Another example is Ba4In8Sb16, with a bandgap of about 0.1 eV.

E_g(Ba3In2O5Cu2S0.5Se1.5) = 1.44 eV.

Pt3In2 is metallic, so its bandgap is 0 eV.

Take the bandgap of CsIn0.33W1.67O6 to be around 3.5 eV.

Another example is Tl4PbI6, with a bandgap of about 2.35 eV.

E_g(copper monoiodide) = 3.0 eV.